Reported measurements

As measured, NaAlSi (P4/nmm, from 2.2 to 7 K, from the heat capacity, on a single crystal) is found to have a Sommerfeld coefficient of 2.2 mJ/(mol K²).

As measured, CeCu2Si2 (I4/mmm, roughly, extrapolated to 0 K, from the specific heat, on a polycrystal) is found to have a Sommerfeld coefficient of 1000 mJ/(mol K²).